Laboratory data

Task: give the experimental result for Ca2Co2O5 (Pbcm, 100 K).
Answer: unit cell a = 5.304 Å, b = 10.988 Å, c = 14.752 Å, 11.94 Å³ per atom

Q: What unit cell has been measured for MgSO4 (Cmcm, powder, 300 K)?
A: a = 5.175 Å, b = 7.876 Å, c = 6.495 Å.

Q: What unit cell has been measured for Sn0.67In0.33Bi2Te4 (R-3m, GeAs2Te4 structure type, septuple layers, 300 K)?
A: a = 4.39 Å, c = 41.356 Å.

Q: What unit cell has been measured for C20H19ClN2O (P1, 296 K)?
A: a = 5.441 Å, b = 8.892 Å, c = 9.554 Å.

Task: give the experimental result for Nd6Ni(GeS7)2 (P63, 296 K).
Answer: unit cell a = 10.076 Å, c = 5.761 Å

Task: give the experimental result for BaGe3Rh (I4mm).
Answer: unit cell a = 4.524 Å, c = 10.274 Å

Task: give the experimental result for PrMg (Pm-3m).
Answer: unit cell a = 3.898 Å, 29.61 Å³ per atom

Q: What unit cell has been measured for CaBiClO2 (P21/m, powder)?
A: a = 7.731 Å, b = 4.123 Å, c = 6.398 Å.

Q: What unit cell has been measured for K2AgAs (C2221)?
A: c = 6.02 Å.

Task: give the experimental result for Zn3As2O8 (P21/c).
Answer: unit cell 13.25 Å³ per atom

Q: What unit cell has been measured for K3Sb (Fm-3m, powder)?
A: a = 8.493 Å.

Task: give the experimental result for LiH4SeNO4 (Pna21).
Answer: unit cell a = 17.346 Å, b = 5.278 Å, c = 5.116 Å, 10.64 Å³ per atom

Q: What unit cell has been measured for DyInAg2 (Fm-3m)?
A: a = 6.91 Å, 20.62 Å³ per atom.

Q: What unit cell has been measured for Sr(FeSb3)4 (Im-3, powder)?
A: a = 9.177 Å.

Task: give the experimental result for C12H7Cl3 (P-1, 90 K).
Answer: unit cell 12.06 Å³ per atom

Q: What unit cell has been measured for HgI2 (I41/amd)?
A: a = 8.776 Å, c = 24.732 Å, 39.68 Å³ per atom.

Q: What unit cell has been measured for HgVO3 (P-1)?
A: a = 3.592 Å, b = 4.752 Å, c = 8.588 Å.

Q: What unit cell has been measured for FeH18Cl3O21 (R-3c, 250 K)?
A: a = 16.047 Å, c = 11.356 Å, 9.82 Å³ per atom.

Task: give the experimental result for K2PtCl6 (Fm-3m, 98 K).
Answer: unit cell a = 9.678 Å, 25.18 Å³ per atom

Task: give the experimental result for FeB (Pnma, polycrystal).
Answer: unit cell b = 2.952 Å

Q: What unit cell has been measured for Ho2RhAl3 (P63/mmc)?
A: a = 5.465 Å, c = 8.738 Å.

Q: What unit cell has been measured for H4C6BrClO (I41/a, 200 K)?
A: a = 26.465 Å, c = 3.902 Å, 13.14 Å³ per atom.

Task: give the experimental result for Kr (Fm-3m, 10 K).
Answer: unit cell a = 5.646 Å

Task: give the experimental result for K2PtC2 (P-3m1, powder, 298 K).
Answer: unit cell a = 5.123 Å